What is the bandgap of Ta₂Ge? It has none, as it is a metal. Hg₂Ta₂O₇'s bandgap is about 1.8 eV. TbTaO₄ is a wide-gap material whose bandgap is about 4.0 eV. For TaSe₃, the bandgap is zero. Cd₂Ta₂O₇ is a wide-gap material. Its bandgap is 3.35 eV. For TaGe0.5Si1.5, the bandgap is zero. The bandgap of SrCaTa₂(NO₂)₂ (2.35 eV) is narrower than that of MgTa₂O₆ (4.28 eV). Another example is (TaSe₄)₂I, with a bandgap of 0.26 eV. With a bandgap of 4.75 eV, Sr₅Ta₄O₁₅ is a wide-gap material.